What is the bandgap of Rb₂TeI₆? It is around 1.43 eV.

For Rb₂MnP₂Se₆, the bandgap is 2.41 eV.

Rb is metallic, so its bandgap is 0 eV.

What is the bandgap of RbV₃Sb₅? It has none, as it is a metal.